The accepted value for the energy gap of MnS2 is 2.0 eV. MgAl2S4 is known to have an energy gap of 4.14 eV. What is the energy gap of CdGa2S4? It is approximately 3.44 eV. The energy gap is 3.0 eV in Mg(ScS2)2, against 2.06 eV in Y4GaSbS9. HgEuSnS4 has a 2.14 eV energy gap.